Values from experiment

H10C5Cl2O (P21/c, 160 K) | lab-measured | unit cell 11.4 Å³ per atom
CuH (P63mc) | lab-measured | unit cell a = 2.89 Å, c = 4.61 Å, 8.4 Å³ per atom
Co2C (Pnnm, powder) | lab-measured | unit cell c = 2.9 Å
KLi2BO3 (Pnma) | lab-measured | unit cell a = 7.97 Å, b = 6.43 Å, c = 6.46 Å, 11.8 Å³ per atom
EuAgAs (P63/mmc) | lab-measured | unit cell a = 4.52 Å, c = 8.11 Å
Al0.93B2 (P6/mmm, 295 K) | lab-measured | unit cell a = 3 Å, c = 3.25 Å
C5H5N3S3 (C2/c, 294 K) | lab-measured | unit cell 12.7 Å³ per atom
NbFeGe (Ima2, powder) | lab-measured | unit cell c = 6.5 Å
CH7N7O4 (Pc, 293 K) | lab-measured | unit cell c = 13.94 Å
Ge0.4Sn0.6Sb2Te4 (R-3m) | lab-measured | unit cell a = 4.28 Å, c = 41.42 Å
Na3Sc2B3O9 (R-3c, 293 K) | lab-measured | unit cell a = 8.61 Å, c = 19.9 Å, 12.5 Å³ per atom
Zn0.9995Pd0.0005O (P63mc, nanostructure) | lab-measured | unit cell a = 3.26 Å, c = 5.24 Å